Measured properties

Q: What unit cell has been measured for Ga1.7Fe0.3O3 (C2/m, monoclinic beta)?
A: b = 3.06 Å.

Q: What unit cell has been measured for C6H5O8Tb (P-1, 293 K)?
A: 10.3 Å³ per atom.

Q: What unit cell has been measured for Y3Ni4B4C3 (I4/mmm)?
A: a = 3.56 Å, c = 25.64 Å, 11.6 Å³ per atom.

Task: give the experimental result for KNdTe4 (P4/nbm).
Answer: unit cell a = 6.91 Å, c = 8.74 Å, 34.8 Å³ per atom